Table 4. Band gap of some solids
Material	E_g (eV)
Zn0.59Be0.41Se	3.64
Li2In2SiSe6	2.54